Laboratory data

YNi2B2C (I4/mmm, body-centred tetragonal borocarbide) by measurement -> bulk modulus 180 GPa
Nb (Im-3m, polycrystal) by measurement -> bulk modulus 174.9 GPa
SrCeO3 (Pnma, powder, orthorhombic perovskite (Pbnm)) by measurement -> bulk modulus 110.1 GPa
Zr (P6/mmm) by measurement -> bulk modulus 104 GPa
Rh0.66Pt0.33 (Fm-3m, fcc solid solution, 300 K) by measurement -> bulk modulus 259 GPa
Na (Im-3m) by measurement -> bulk modulus 6.8 GPa
CeN (Fm-3m, powder) by measurement -> bulk modulus 135.2 GPa
AlHO2 (Pnma) by measurement -> bulk modulus 145.3 GPa
KNiF3 (Pm-3m) by measurement -> bulk modulus 85.1 GPa
EuTiO3 (Pm-3m, powder, cubic perovskite, 300 K) by measurement -> bulk modulus 180.9 GPa
Fe7C3 (P63mc, powder, hexagonal, ferromagnetic, 300 K) by measurement -> bulk modulus 201 GPa
CuAgO2 (C2/m, powder) by measurement -> bulk modulus 118.2 GPa
Ca2Mn3O8 (C2/m, powder, monoclinic layered, 290 K) by measurement -> bulk modulus 136.8 GPa